Sr3.00N0.97O0.050Bi1.060 is a semiconductor whose band gap is 0.89 eV.

The band gap in C₁₆H₂₂Br₆F₂N₂Sn amounts to around 2.58 eV.

CaMg1.42Zn0.58N2 is a semiconductor. Its band gap is around 2.8 eV.

The band gap is 5.06 eV in Na₂H₃C₃N₃O₄, against 2.6 eV in Mn0.55Zn0.45GeN2.

La₃Ni₂B₂N₃ is a metallic conductor, and has no band gap.

What is the band gap of uranium(III) nitride? It has none, as it is a metal.

What is the band gap of niobium mononitride (NbN)? It has none, as it is a metal.

VN0.80 has a band gap of 0 eV. It is a metal.

MoIr is a metallic conductor, and has no band gap.